CuAlBr₃Cl has an energy gap of approximately 4.39 eV.

The energy gap of Y₂Cl₃ is about 1.14 eV.